The band gap is 2.44 eV for Cs2SnS14, 1.7 eV for AgBi(PS3)2, 1.05 eV for PbSnS2 and 2.23 eV for LaS0.108Se0.892F.